Measured properties

Li3VF6 (C2/c) | lab-measured | unit cell 10.46 Å³ per atom
Sr9Cd4.27Bi9 (Pbam, 120 K) | lab-measured | unit cell c = 4.891 Å
H5IO6 (P21/c) | lab-measured | unit cell 9.30 Å³ per atom
Si (Fd-3m, 298 K) | lab-measured | unit cell a = 5.43 Å, 20.02 Å³ per atom
BaAlGaO4 (P6322) | lab-measured | unit cell a = 5.279 Å, c = 8.784 Å
ZnO (P63mc, film) | lab-measured | unit cell a = 3.255 Å, c = 5.204 Å
TaReSi (Ima2, orthorhombic TiFeSi-type) | lab-measured | unit cell a = 7.002 Å, b = 11.614 Å, c = 6.605 Å
MoSi2 (P6222, powder) | lab-measured | unit cell a = 4.602 Å, c = 6.57 Å
NH4B(CN)4 (I41/a) | lab-measured | unit cell a = 7.132 Å
BaY2Si3O10 (P21/m, 293 K) | lab-measured | unit cell 13.51 Å³ per atom
C4H10F4GeS2 (P21/c, 120 K) | lab-measured | unit cell a = 7.115 Å, b = 11.182 Å
C21H19P (P1, 200 K) | lab-measured | unit cell 9.92 Å³ per atom
Al0.92B0.08N (P63mc) | lab-measured | unit cell c = 4.97 Å
CsMoF6 (R-3, powder) | lab-measured | unit cell a = 7.86 Å
Co2.667Ni0.333Sn2S2 (R-3m) | lab-measured | unit cell a = 5.375 Å, c = 13.188 Å
BaCo2Si2O7 (C2/c) | lab-measured | unit cell 13.22 Å³ per atom
NpFeAsO (P4/nmm, powder, tetragonal ZrCuSiAs-type, 300 K) | lab-measured | unit cell a = 3.864 Å, c = 8.361 Å
CeTl5Fe2N12O24 (Pn-3) | lab-measured | unit cell a = 10.57 Å, 13.42 Å³ per atom
LiFePHO5 (P-1, 293 K) | lab-measured | unit cell 9.71 Å³ per atom
Li6Hf2O7 (C2/c) | lab-measured | unit cell b = 5.962 Å
SmCrS3 (Pnma) | lab-measured | unit cell a = 7.64 Å, b = 3.74 Å, c = 12.97 Å
Lu2In (P63/mmc, powder) | lab-measured | unit cell a = 5.239 Å, c = 6.569 Å
RbHgF3 (Pm-3m) | lab-measured | unit cell a = 4.47 Å
CuGaTe2 (I-42d, film) | lab-measured | unit cell a = 6.007 Å, c = 11.982 Å
Rb3Sb5O14 (Pbam) | lab-measured | unit cell a = 7.188 Å, b = 24.477 Å, c = 7.33 Å, 14.66 Å³ per atom
CaCrF6 (R-3) | lab-measured | unit cell a = 5.336 Å, c = 14.153 Å
CsSbF4 (Pbam) | lab-measured | unit cell a = 9.566 Å, b = 15.804 Å, c = 6.36 Å, 20.03 Å³ per atom
LiAl0.15Fe0.85Si2O6 (C2/c, 295 K) | lab-measured | unit cell a = 9.613 Å, b = 8.585 Å, c = 5.278 Å
C9H10 (P21/c, 296 K) | lab-measured | unit cell 8.62 Å³ per atom
BiTe0.67S0.33 (P-3m1) | lab-measured | unit cell a = 4.304 Å, c = 23.475 Å
Al8.45Cr3.51Fe1.04 (R3m) | lab-measured | unit cell a = 12.696 Å, c = 7.921 Å
Hf2FeOs5B2 (P4/mbm, polycrystal) | lab-measured | unit cell a = 9.442 Å, c = 3.058 Å